composition & method & resistivity [μΩ cm] \\
\hline
PtSi (Pnma, film, 295 K) & experiment & 31 \\